Pb10Ag3Sb11S28
Gap: 1.39 eV

Ca5MnPb3
Gap: 0 eV